| Crystal | Band gap (eV) |
|---|---|
| La₅Ti₂CuS₅O₇ | 1.9 |
| TiSe₂ | 0.08 |
| Ti0.77Ge0.23O2 | 3.03 |
| TiSi₂ | 0 |